Ti3SiC2 (P63/mmc, polycrystal) | lab-measured | transverse speed of sound 5.61 km/s
TiB2 (P6/mmm, polycrystal, 293 K) | lab-measured | transverse speed of sound 7.53 km/s